Experimental results

Fe3Si (Im-3m, 295 K) was studied experimentally, and its unit cell equals a = 2.84 Å.